For K0.8Ti1.73Li0.27O4, E_g = 3.79 eV.

Sr0.95La0.05TiO3 exhibits a gap of around 3.02 eV.